The energy gap of TaCuS₃ is about 1.24 eV. The energy gap of KTaN₂ is 2.5 eV. Consider tantalum dioxyfluoride, which has an energy gap of approximately 4.1 eV. The valence and conduction bands of RbTaN₂ are separated by around 2.5 eV.